$E_g$(Tl₂Hg₃Te₄) = 0.9 eV. NaScTe₂ has a 1.2 eV bandgap. YbTe's bandgap is about 1.8 eV. Consider Te₂V₂O₉, which has a bandgap of around 2.0 eV.